PbFe12O19 has a band gap of 2.3 eV.

TlFeSe2 possesses a band gap of approximately 0.68 eV.

TaFe2 is a metallic conductor, and has no band gap.

The band gap is 1.2 eV in FeZnMo3O8, against 0.25 eV in BaFe2Se3.

Er(FeGe)2 is a metal, with no band gap.

Lu0.5Sc0.5FeO3 possesses a band gap of about 1.75 eV.

For TaFeSb, Eg = 0.53 eV.

What is the band gap of ZnFe4CoO8? It is 1.31 eV.

With a band gap of 1.28 eV, Ba2FeBiS5 is a semiconductor.